Dy2O2Bi is a metal (E_g = 0 eV).

With a forbidden gap of about 2.03 eV, TlDyP2Se6 is a semiconductor.

DyOBr has a forbidden gap of 5.41 eV.

The forbidden gap in dysprosium oxide amounts to about 5.0 eV.

For CsZnDyTe3, E_g = 2.12 eV.

How wide is the forbidden gap in Dy2Mo2O7? It's approximately 0.17 eV.